Values from experiment

[lab-measured] Bi4Se3 (R-3m): Fraction of the 3-fold (3a) anion site, the middle plane of the Bi2Se3 five-layer block, that is occupied by S in Bi4Se2.56S0.44; the refinement places all the S there and only Se on the outer 6-fold (6c) site: value = 0.44 site fraction